Researchers measured ZnO (P63mc, (11-20) face) and found that its electron affinity is 4.38 eV.
Researchers measured ZnSe (F-43m, (110) face) and found that its electron affinity is 4.12 eV.
When CH6NSnCl3 (Pc, film) is measured, the electron affinity is 3.36 eV.
Researchers measured InP (F-43m, (110) face) and found that its electron affinity is 4.51 eV.